Some typical values of the band gap are 0.3 eV for Sb2Te3, 1.2 eV for CuTe2Br, 0.28 eV for Pb0.975Na0.025Se0.5S0.25Te0.25, 1.73 eV for Cs2TeBr4I2, 0.3 eV for Bi2Te2Se, 0.4 eV for CrSiTe3, 2.17 eV for K2TeBr6, 2.93 eV for Ba2TeO, 3.9 eV for Ca2CdTeO6 and 3.25 eV for TeO3.